Values from experiment

- LaOI (P4/nmm): unit cell (measured) a = 4.14 Å, c = 9.13 Å